Tl₄GeSe₄ is characterized by a forbidden gap of approximately 1.6 eV. Take the forbidden gap of Sr₂GeSe₄ to be 2.0 eV. For GeAs, the forbidden gap is 0.8 eV. Eg(Na₂ZnGe₂Se₆) = 2.36 eV.